DyVO4
Band gap: 3.72 eV

K0.8Ti1.73Li0.27O4
Band gap: 3.79 eV

BiCuSeO
Band gap: 0.8 eV

CaTiO3
Band gap: 3.5 eV

Ca2FeClO3
Band gap: 2.19 eV

DyCrO3
Band gap: 3.28 eV

Bi2OS2
Band gap: 0.99 eV

Fe2O3
Band gap: 2.2 eV

LaMnO3
Band gap: 1.1 eV

PdCoO2
Band gap: 0 eV